Measured properties

Q: What Poisson's ratio has been measured for Li0.9Mg0.1 (Im-3m, 298 K)?
A: 0.36.

Task: give the experimental result for Pb (Fm-3m, polycrystal, 295 K).
Answer: Poisson's ratio 0.44

Q: What Poisson's ratio has been measured for Rh (Fm-3m, polycrystal, 295 K)?
A: 0.26.

Task: give the experimental result for Ti3Nb2C3N2 (Fm-3m).
Answer: Poisson's ratio 0.2

Q: What Poisson's ratio has been measured for LaNi4Al (P6/mmm)?
A: 0.31.

Q: What Poisson's ratio has been measured for TiHfCN (Fm-3m)?
A: 0.21.

Q: What Poisson's ratio has been measured for ZrC0.96 (Fm-3m, 97% dense)?
A: 0.191.

Task: give the experimental result for Pu0.9764Ga0.0236 (Fm-3m, 14.63 K).
Answer: Poisson's ratio 0.2732